LuCoC₂ has no band gap: it is a metal. What is the band gap of W₂C? It has none, as it is a metal. The valence and conduction bands of C₁₆H₂₄Cl₄CuN₂ are separated by approximately 2.53 eV. Take the band gap of NaH₄C₃N₃O₄ to be 5.06 eV. E_g(NiC₂(SN)₂) = 2.5 eV. Nb₄AlC₃ has no band gap: it is a metal. For La₂C₃, the band gap is zero. YC₂ is metallic, so its band gap is 0 eV. E_g(Hg(CNO)₂) = 4.4 eV. What is the band gap of ThC? It has none, as it is a metal.